Going from LiEuPSe4 to Cs2LiVO4, the band gap rises from 2.0 eV to 3.7 eV.